Ba2AsSbSe5 (E_g = 1.43 eV) is a semiconductor. Nb2Se3 has no energy gap: it is a metal. CuIn2Se3.5 exhibits an energy gap of approximately 1.22 eV. Ga0.2In1.8Se3 has a 1.98 eV energy gap. What is the energy gap of Ga0.8In1.2Se3? It is 2.19 eV. BaIn2Se4 and Gd2SeO2 have energy gaps of 2.62 and 3.6 eV, respectively. CsH3(SeO3)2 is a wide-gap material whose energy gap is approximately 4.77 eV. Cd0.45Mg0.55Se is a semiconductor. Its energy gap is 2.82 eV. AgAsSe2 has a 0.9 eV energy gap.